| Crystal | Band gap (eV) |
|---|---|
| Li₂CoSn₃S₈ | 1.36 |
| Ca₃Rh₄Sn₁₃ | 0 |